## Ca(HO)2 (P-3m1)
Measured results
elastic constant C13: 8.4 GPa

## InN (P63mc, film)
Measured results
elastic constant C13: 108 GPa

## BaClF (P4/nmm)
Measured results
elastic constant C13: 31.9 GPa

## InPS4 (I-4)
Measured results
elastic constant C13: 23.8 GPa

## La2CuO4 (Cmce, orthorhombic)
Measured results
elastic constant C13: 90 GPa

## Nd (P63/mmc)
Measured results
elastic constant C13: 16.2 GPa

## MgZn2 (P63/mmc)
Measured results
elastic constant C13: 27.43 GPa

## TiB2 (P6/mmm, 300 K)
Measured results
elastic constant C13: 98.4 GPa

## SiO2 (P43212)
Measured results
elastic constant C13: -4.4 GPa

## Ru (P63/mmc)
Measured results
elastic constant C13: 168 GPa

## CaMg(CO3)2 (R-3)
Measured results
elastic constant C13: 59 GPa

## Tb (P63/mmc, 295 K)
Measured results
elastic constant C13: 22.4 GPa

## SiO2 (C2/c)
Measured results
elastic constant C13: 102.9 GPa

## CaNdGa3O7 (P-421m, 295 K)
Measured results
elastic constant C13: 71 GPa

## YVO4 (I41/amd)
Measured results
elastic constant C13: 81.2 GPa

## SiC (P63mc, 6-layer polytype, 300 K)
Measured results
elastic constant C13: 52 GPa

## Co (P63/mmc, 300 K)
Measured results
elastic constant C13: 102.7 GPa

## Ru (P63/mmc)
Measured results
elastic constant C13: 167.3 GPa